SnTe is known to have a band gap of around 0.18 eV. Eg(TeI (α)) = 1.32 eV. Take the band gap of Ag₈GeTe₆ to be 0.43 eV. For Ga2Se1.2Te1.8, the band gap is 1.3 eV.